Experimental results

| composition | value [K], measured |
|---|---|
| CrSiTe3 (R-3, nanostructure, 5 nm): Ferromagnetic Curie temperature of a 5 nm thick CrSiTe3 flake (uncertainty 1.5 K), lowered from 33 K in the bulk | 26.5 |